The band gap of NbRuB is 0 eV, as it is metallic. Lithium triniobate exhibits a band gap of 3.71 eV. The band gap of SbNbO₄ (3.1 eV) is narrower than that of Sr₅Nb₄O₁₅ (4.04 eV).